The band-gap energy is 1.99 eV for Li3InP2 and 2.19 eV for Ga0.8In1.2Se3.